| Material | Band gap (eV) |
|---|---|
| Zn3Ta2O8 | 4.5 |
| ZnGaTe2 | 1.2 |
| CaMg1.42Zn0.58N2 | 2.8 |
| ZnCu1.6Ag0.4SnSe4 | 0.95 |
| Na6ZnSe4 | 3.0 |
| Cu2ZnSiSe4 | 2.2 |